NiTi is a metallic conductor, and has no bandgap.

Eg(Ti0.99Sn0.01O2) = 3.32 eV.